Some typical values of the band gap are 2.78 eV for CsGaS₃, 4.2 eV for CaGa₂S₄, 4.85 eV for Ga₂O₃ (β), 0.58 eV for In0.7Ga0.3As, 2.17 eV for CsGaSe₃ and 1.02 eV for CuIn0.88Ga0.12Se2.